Nb3Cl8 (P-3m1, film, 15.9 nm): Magnitude of the surface-potential (work-function) difference between two adjacent (0001) terraces that differ in thickness by one layer, and so have opposite top-layer polarity, on a Nb3Cl8 flake about 15.9 nm thick | experimental | value 20 mV